Laboratory data

H8PtC4S2I2 (P43212, 293 K) | experimental | unit cell a = 8.985 Å, c = 12.265 Å, 14.56 Å³ per atom
CePt3B0.2Si0.8 (P4mm, tetragonal CePt3B type) | experimental | unit cell a = 4.075 Å, c = 5.377 Å
KZrCuTe3 (Cmcm, 113 K) | experimental | unit cell a = 4.088 Å, b = 15.299 Å, c = 10.886 Å
WAs2 (C2/m) | experimental | unit cell a = 9.079 Å, b = 3.318 Å, c = 7.692 Å